Lu2O2Bi
Bandgap: 0 eV

Bi2Se3
Bandgap: 0.27 eV

Bi12SnO20
Bandgap: 2.86 eV

BiS2
Bandgap: 1.1 eV

Cs2KBiCl6
Bandgap: 3.35 eV

Bi7O5F11
Bandgap: 4.05 eV